Some typical values of the bandgap are 0 eV for LaIn₄Au₂, 1.4 eV for La₂Te₃, 5.3 eV for La₂O₂SO₄, 2.3 eV for La₃GaS₅O, 0 eV for La₃Pd₅Si and 3.3 eV for LaI₃.